Measured properties

- CsFe(MoO4)2 (P-3m1): unit cell (measured) a = 5.605 Å, c = 8.012 Å
- Ga (Cmce): unit cell (measured) a = 4.523 Å, b = 7.661 Å, c = 4.524 Å, 19.59 Å³ per atom
- C6H8O3N3 (P-1, 296 K): unit cell (measured) 8.92 Å³ per atom
- CaAlH5 (P21/c): unit cell (measured) 10.15 Å³ per atom
- C2SeN2 (Pbca): unit cell (measured) a = 6.98 Å, b = 13.41 Å, c = 8.71 Å, 20.38 Å³ per atom
- Bi2Te2SeO10 (C2/c, 173 K): unit cell (measured) b = 7.484 Å
- H8C5IN3 (P21/c, 100 K): unit cell (measured) 11.41 Å³ per atom
- Zr3Cd3AgF20 (P63/m): unit cell (measured) a = 10.52 Å, c = 8.286 Å, 14.71 Å³ per atom
- USb (Fm-3m, 300 K): unit cell (measured) a = 6.191 Å
- CsAgO (I4/mmm): unit cell (measured) a = 10.243 Å, c = 6.168 Å, 26.96 Å³ per atom
- ScH2 (Fm-3m, powder, 298 K): unit cell (measured) a = 4.783 Å
- PuSi (Pnma): unit cell (measured) a = 7.933 Å, b = 3.847 Å, c = 5.727 Å, 21.85 Å³ per atom
- VSbO4 (P42/mnm): unit cell (measured) a = 4.58 Å
- MgMnGe (P4/nmm, powder): unit cell (measured) a = 3.949 Å
- LiMnNbO4 (P4322, powder): unit cell (measured) a = 6.186 Å, c = 8.531 Å
- PbTiO2.9F0.1 (P4mm, 300 K): unit cell (measured) a = 3.906 Å, c = 4.132 Å
- FeSe (Cmme, powder, 50 K): unit cell (measured) a = 5.309 Å, b = 5.331 Å, c = 5.487 Å
- Na3B3H2O7 (Pnma): unit cell (measured) a = 8.923 Å, b = 7.152 Å, c = 9.548 Å, 10.16 Å³ per atom
- CoC4O3N11H16 (C2/c, 153 K): unit cell (measured) 8.48 Å³ per atom
- H12PbC4Br4N2 (P21/c, 250 K): unit cell (measured) 13.53 Å³ per atom
- C48H26N14 (P-1, 100 K): unit cell (measured) a = 7.821 Å, b = 9.754 Å, c = 13.265 Å
- NdPtMg (P-62m): unit cell (measured) a = 7.488 Å, c = 4.115 Å
- FeH14C6Br4N (P21/c, 100 K): unit cell (measured) 12.70 Å³ per atom
- AlH12Cl3O6 (R-3c): unit cell (measured) a = 11.827 Å, c = 11.895 Å, 10.92 Å³ per atom
- LaAl2Zn2 (I4/mmm): unit cell (measured) a = 4.292 Å, c = 11.015 Å, 20.29 Å³ per atom
- Y1.9Zn0.1Ti2O7 (Fd-3m, 295 K): unit cell (measured) a = 10.096 Å
- TiFeNiAl (Fm-3m, Heusler, Fe/Ni mixed on 8c, partial Ti/Al disorder): unit cell (measured) a = 5.875 Å
- C6H7ClNO4 (P-1, 120 K): unit cell (measured) 10.17 Å³ per atom
- C4H10PO5N (P-1, 293 K): unit cell (measured) 9.61 Å³ per atom
- Tl2GeSe3 (P-1): unit cell (measured) a = 6.925 Å, b = 6.934 Å, c = 8.771 Å
- AgH5C4N2 (P21/c, 293 K): unit cell (measured) 8.31 Å³ per atom
- Cs2Pd3S4 (C2/m): unit cell (measured) 25.94 Å³ per atom